How wide is the band gap in Rb2Hg6S7? It's approximately 1.55 eV. HgMg has a band gap of 0 eV. It is a metal. With a band gap of around 2.6 eV, Hg3Te2UCl6 is a semiconductor. Hg3AsSe4I is a semiconductor whose band gap is around 2.13 eV. The conduction band of Tl2Hg3Se4 lies about 1.57 eV above its valence band. Cs2HgSe2(H2O)2 is characterized by a band gap of 2.4 eV. The band gap of SrHgSnS4 is 2.72 eV. KHgC4 is a metal (E_g = 0 eV). With a band gap of 2.54 eV, CsHgGdSe3 is a semiconductor. The valence and conduction bands of C4H19Cs19Hg7N4Se19 are separated by 2.1 eV.